| Material | $E_g$ (eV) |
|---|---|
| YbFe4Sb12 | 0 |
| ytterbium trialuminide | 0 |
| YbAgGe | 0 |
| ytterbium vanadate | 3.79 |
| Yb(MnSb)2 | 0.4 |
| ytterbium monoarsenide | 0 |